| Crystal | E_g (eV) |
|---|---|
| BaHf0.176Zr0.824S3 | 1.88 |
| KCeSiS4 | 2.68 |
| RuS1.95 | 1.36 |
| Li2In2SiS6 | 3.61 |
| SnS | 1.08 |
| Ga2S3 | 2.84 |
| AgInS2 (chalcopyrite) | 1.9 |
| KCuLa2S6 | 2.4 |
| HgIn2S4 | 2.0 |
| SnSe0.67S0.3I0.03 | 0.97 |